| Material | $E_g$ (eV) |
|---|---|
| nickel monoboride | 0 |
| Ga0.997B0.003Se | 1.96 |
| uranium dodecaboride (UB12) | 0 |
| PrPt2B2C | 0 |
| indium(III) borate (InBO3) | 5.3 |
| Re7B3 | 0 |